Experimental results

compound, source, value [10^5 kgf/cm2]
"Pd (Fm-3m, 293 K): Young's modulus along <110> at 20 C of a single crystal of Pd alloyed with 50% Au (weight or atomic basis not stated in the abstract). This is the alloy's modulus itself, not a change from pure Pd", experimental, 11.8